The forbidden gap is 4.74 eV for praseodymium scandium oxide (PrScO3), 3.79 eV for K0.8Ti1.73Li0.27O4, 2.94 eV for barium indate, 3.9 eV for strontium yttrium niobate (Sr2YNbO6), 1.97 eV for BaPd(IO3)4, 2.29 eV for Sr2InO3CuS, 3.82 eV for SrLa4Ti4O15, 2.8 eV for NaIn0.9Fe0.1O2, 4.0 eV for LN and 3.47 eV for Cu6Ge6O18.